RbV3Sb5 has no bandgap: it is a metal.

It takes about 0.07 eV to lift an electron across the bandgap of CaV2O4.

V3Sb is a metal ($E_g$ = 0 eV).

Cs2LiVO4 is known to have a bandgap of about 3.7 eV.